Band gap
- GeLaPt: 0 eV
- GeIrLa: 0 eV
- lanthanum(III) telluride (La2Te3): 1.4 eV
- lanthanum diantimonide: 0 eV
- CaLa2Ti3O10: 3.4 eV
- LaTaO2N: 1.9 eV